| Crystal | E_g (eV) |
|---|---|
| CuAlGaO₄ | 1.87 |
| zinc aluminum sulfide | 3.42 |
| copper(I) tetrabromoaluminate | 4.39 |
| Sr₃AlSb₃ | 0.7 |